E_g(PrMnO₃) = 1.0 eV. BaMnSnS₄ has a band gap of 1.9 eV. It takes 0.6 eV to lift an electron across the band gap of Mn₄Si₇. Li₂MnO₃ is a semiconductor with a band gap of about 2.17 eV. Lu₂NiMnO₆ (E_g = 1.56 eV) is a semiconductor. Mn0.47Zn0.53SiN2 exhibits a band gap of approximately 3.8 eV. Li₂SrMn₂N₂ is a metal, with no band gap. Lanthanum manganite exhibits a band gap of 1.1 eV. Li₃CaMnN₃ has a 1.19 eV band gap. Dimanganese phosphide is metallic, so its band gap is 0 eV.